Band-gap energy
- CuAgZnSnS4: 1.4 eV
- AgGaO2 (β): 2.18 eV
- Cu0.88Ag0.1InTe2: 0.96 eV
- Ag2Mo3Te3O16: 2.85 eV
- AgRhO2: 1.7 eV
- K2Ag2SnSe4: 1.8 eV